Reported measurements

formula, source, elastic constant C25 [GPa]
SiO2 (C2/c), measured, 2.6